| formula | Debye temperature [K], experimental |
|---|---|
| Lu5Rh6Sn18 (I41/acd, polycrystal, calorimetric) | 149 |
| KZnF3 (Pm-3m, elastic, 295 K) | 438 |